What is the bandgap of Cu2ZnSn0.1Ge0.9S4? It is 2.2 eV. Another example is CsSnCl1.5Br1.5, with a bandgap of about 2.26 eV.